With a forbidden gap of about 3.06 eV, Sr2SnS3F2 is a wide-gap material.

Going from K2Ag2SnSe4 to SrSnO3, the forbidden gap rises from 1.8 eV to 4.16 eV.

For KSnSb, E_g = 0.54 eV.